For dineodymium trisulfide, Eg = 2.65 eV.

Niobium indium carbide (Nb2InC) is a metal, with no forbidden gap.

Niobium dioxide fluoride (NbO2F) possesses a forbidden gap of 3.2 eV.

Ytterbium orthoniobate (YbNbO4) is characterized by a forbidden gap of about 4.9 eV.

IrNb is a metal (Eg = 0 eV).

What is the forbidden gap of NbN0.8? It has none, as it is a metal.